Rh2Ga9 is a metal ($E_g$ = 0 eV).

The accepted value for the energy gap of Cu0.65Ga0.615Ge0.375S2 is approximately 2.36 eV.

Consider AgGa0.5In0.5Se2, which has an energy gap of approximately 1.4 eV.

Take the energy gap of Zn3Ga2Te6 to be 1.53 eV.